Ca2CdP2 is characterized by an energy gap of 1.98 eV. Te2P2O9 is a wide-gap material with an energy gap of about 4.3 eV. Ga0.2In0.8P possesses an energy gap of about 1.54 eV. CsCuPSe3 is characterized by an energy gap of 2.44 eV.